formula & method & unit cell \\
\hline
PrAgAs2 (Pnma, powder) & experiment & c = 4.078 Å \\
Ba2V2Te2O11 (P21/m, 293 K) & experiment & 16.18 Å³ per atom \\
TaSbRu (F-43m) & experiment & a = 6.135 Å \\
PuH12Br3O6 (P2/c, 141 K) & experiment & 12.68 Å³ per atom \\